Laboratory data

Eu(InAs)2 (P63/mmc, 16 K): Approximate total angle through which the in-plane principal optical axis, which tracks the orientation of the ordered Eu moments, rotates smoothly and reversibly as in-plane uniaxial strain is swept between compression and tension at 16 K (magnitude; the crystal direction of the stress is not stated) | experimental | value 90 degree